The conduction band of Cs₂UCl₆ lies 3.17 eV above its valence band. UAl₃ has a bandgap of 0 eV. It is a metal.